Na₂Ga₂GeS₆ has a band gap of around 3.29 eV. Another example is NaCu₅S₃, with a band gap of approximately 0.49 eV. Another example is NaAl(MoO₄)₂, with a band gap of 4.5 eV. The band gap of sodium tetrathiovanadate is approximately 2.1 eV. Na₆CdS₄ has a band gap of around 2.92 eV. With a band gap of approximately 0.7 eV, NaSn0.5Mn0.5S2 is a semiconductor. Consider Na₆Si₃S₈O, which has a band gap of around 3.57 eV. Sodium tetrathiophosphate is known to have a band gap of approximately 4.05 eV. Another example is disodium tin trioxide (Na₂SnO₃), with a band gap of approximately 4.2 eV. For sodium indate, the band gap is about 3.9 eV.